Measured properties

composition & method & electron affinity [eV] \\
\hline
Ar (Fm-3m, film) & experiment & -0.4 \\
TePb (Fm-3m) & experiment & 4.6 \\
BaO (Fm-3m, powder) & experiment & 0.57 \\